The band gap is 0 eV for pentavanadium trisilicide (V₅Si₃), 2.36 eV for BaTa₂V₂O₁₁, 0 eV for V₃Re, 0.6 eV for divanadium trioxide, 2.7 eV for tungstic oxide, 3.8 eV for RbWTaO₆, 3.6 eV for strontium magnesium tungstate (Sr₂MgWO₆), 3.12 eV for AgIn(WO₄)₂, 0 eV for tungsten diboride and 3.66 eV for Nd₃WO₆Cl₃.